Sc(IO3)3 is a wide-gap material whose band gap is around 4.52 eV.

ScV0.4P0.6O4 is a wide-gap material. Its band gap is 3.61 eV.

NiSc2 is a metal, with no band gap.

What is the band gap of CeScO3? It is 2.91 eV.

The band gap in Sc2Se3 amounts to approximately 2.13 eV.

ScS is a metal (E_g = 0 eV).

ScCuCa0.01O2 is a wide-gap material. Its band gap is approximately 3.91 eV.

The valence and conduction bands of KSb are separated by 0.9 eV.

CdGa4Sb4Te (E_g = 0.8 eV) is a semiconductor.

Si2Sb2Te5 (E_g = 0.62 eV) is a semiconductor.